| Compound | Eg (eV) |
|---|---|
| Cs6Sn2Se4(PSe5)2 | 2.09 |
| copper manganese tin selenide | 0.88 |
| Cu3NbS3.4Se0.6 | 2.44 |
| mercury chromium selenide | 0.84 |
| FeAsSe | 0.6 |
| GePb4Se5 | 0.35 |
| AgIn5Se8 | 1.1 |
| manganese phosphorus triselenide (MnPSe3) | 2.27 |
| SnZrSe3 | 1.07 |
| Pb3Se2Br2 | 1.48 |